It takes around 3.64 eV to lift an electron across the energy gap of BaNbO(IO3)5. Sr2TiO3F2 has an energy gap of 3.36 eV. Sr3GeOS4 is a wide-gap material with an energy gap of approximately 4.1 eV. Ca3Cu2O4Cl2 exhibits an energy gap of approximately 1.4 eV. LiVO3 possesses an energy gap of 3.1 eV. How wide is the energy gap in Cd2BiVO6? It's 2.78 eV.